LiC12 has no band gap: it is a metal.

Eg(CH4N2O) = 6.18 eV.

With a band gap of 7.5 eV, Li2CO3 is an insulator.

WC is a metallic conductor, and has no band gap.

What is the band gap of Sc3NiC4? It has none, as it is a metal.

Another example is ZnCN2, with a band gap of about 4.32 eV.